{"formula": "BaCrF5 (P212121)", "source": "experimental", "unit cell": "b = 5.707 Å"}
{"formula": "Fe3MnV8O16 (Fd-3m)", "source": "experimental", "unit cell": "a = 8.453 Å"}